ZrN has no band gap: it is a metal.

With a band gap of about 4.9 eV, BeGeN2 is a wide-gap material.